V2GeN
Bandgap: 0 eV

Ni3CuN
Bandgap: 0 eV

Ca2InN
Bandgap: 0 eV

CaAlSiN3
Bandgap: 4.91 eV